Laboratory data

[measured] Co2MnGe (Fm-3m, polycrystal): unit cell = a = 5.75 Å
[measured] H4CSIN2 (C2/c): unit cell = 14.51 Å³ per atom
[measured] Sc0.85Nb0.15Fe2 (P63/mmc, 300 K): unit cell = a = 4.959 Å, c = 8.104 Å
[measured] BaU2S5 (P21/c, 100 K): unit cell = 23.27 Å³ per atom
[measured] AgPd5 (Fm-3m): unit cell = a = 3.928 Å
[measured] Sm1.9Bi0.1Ir2O7 (Fd-3m): unit cell = a = 10.313 Å
[measured] AgYbMo2O8 (I-4): unit cell = a = 5.185 Å, c = 11.375 Å
[measured] H4C6Se2S2N3 (P21/c, 293 K): unit cell = 11.79 Å³ per atom
[measured] Ag7Te4 (P6/mmm): unit cell = a = 13.48 Å, c = 8.49 Å, 24.29 Å³ per atom
[measured] LiF (Fm-3m): unit cell = a = 4.02 Å
[measured] Lu4RhIn (F-43m): unit cell = a = 13.297 Å
[measured] Ba6Y2Ti4O17 (P63/mmc): unit cell = a = 5.931 Å, c = 29.524 Å, 15.50 Å³ per atom
[measured] TaPt3 (P21/m): unit cell = 15.35 Å³ per atom
[measured] Mo (Im-3m): unit cell = a = 3.136 Å, 15.42 Å³ per atom
[measured] InNbO4 (P2/c, powder): unit cell = a = 4.836 Å, b = 5.771 Å, c = 5.144 Å
[measured] K3Ag2F7 (Ccce, 293 K): unit cell = a = 6.34 Å, b = 20.812 Å, c = 6.213 Å, 17.08 Å³ per atom